Measured properties

As measured, Mg3Sb2 (P-3m1, calorimetric) is found to have a Debye temperature of 241 K.
Am (P63/mmc) was studied experimentally, and its Debye temperature equals 121 K.
LaPd3P (I-43m, polycrystal, calorimetric) was studied experimentally, and its Debye temperature equals 267 K.
ZnTe (F-43m, from low-temperature elastic constants, on a single crystal) was studied experimentally, and its Debye temperature equals 225 K.